Band gap
- Pb3Na: 0 eV
- Na3Si17: 0 eV